Consider S, which has a band gap of approximately 2.6 eV. Cu2MnSnS4 is a semiconductor. Its band gap is 1.59 eV. How wide is the band gap in SrGeOS2? It's 3.9 eV. The valence and conduction bands of In8S2.82Te12.18 are separated by 1.12 eV.